Task: give the experimental result for U2MoO8 (Pbam).
Answer: unit cell a = 6.734 Å, b = 23.24 Å, c = 4.115 Å, 14.64 Å³ per atom

Task: give the experimental result for RbPS3 (Immm, 223 K).
Answer: unit cell a = 6.953 Å

Q: What unit cell has been measured for Cs3Mo2Cl9 (P63/mmc)?
A: a = 7.357 Å, c = 17.545 Å, 29.37 Å³ per atom.

Q: What unit cell has been measured for Cd2V2O7 (C2/m, powder)?
A: a = 7.079 Å, c = 4.976 Å.

Task: give the experimental result for Bi3S3O2 (I4/mmm).
Answer: unit cell a = 3.967 Å, c = 41.285 Å, 20.31 Å³ per atom

Q: What unit cell has been measured for C5H10O6N2 (P21, 80 K)?
A: 9.01 Å³ per atom.

Q: What unit cell has been measured for Y2Zr2O7 (Fm-3m)?
A: a = 5.208 Å.

Q: What unit cell has been measured for GaH4C4N2Cl3 (C2/c, 123 K)?
A: 14.27 Å³ per atom.

Task: give the experimental result for Ce0.8Gd0.2O1.9 (Fm-3m, cubic fluorite).
Answer: unit cell a = 5.426 Å

Task: give the experimental result for K2P2WO9 (C2/c).
Answer: unit cell 15.08 Å³ per atom

Q: What unit cell has been measured for PrCuSi (P63/mmc, powder, 300 K)?
A: a = 4.221 Å, c = 7.905 Å.

Task: give the experimental result for Zn0.72Mg0.28Se (P63mc).
Answer: unit cell a = 4.054 Å